| Material | E_g (eV) |
|---|---|
| Nd₂SO₂ | 4.28 |
| La₃NbO₇ | 3.9 |
| NdHfO₂N | 3.4 |
| lithium gallate (LiGaO₂) | 5.6 |
| La₃SnGa₅O₁₄ | 4.6 |
| magnesium dititanate | 3.6 |